Reported measurements

composition & method & unit cell \\
\hline
BaHo2ZnO5 (Pnma, powder, orthorhombic green phase (BaY2CuO5 type), (Pbnm setting) & experiment & a = 7.07 Å, b = 12.34 Å, c = 5.71 Å \\
K2Ag2SnSe4 (P2/c) & experiment & 27.7 Å³ per atom \\